Table 5. Band-gap energy of some solids
Material	Eg (eV)
GST (Ge2Sb2Te5)	0.5
PbFe2Te4	0.55
NdCuTeO	2.26
PbTb2Te4	0.49
gallium(II) telluride	1.66
Bi0.3Sb1.7Te3	0.2